## CH2O (R3c, give or take 4.3)
Measured results
lattice energy: 64 kJ/mol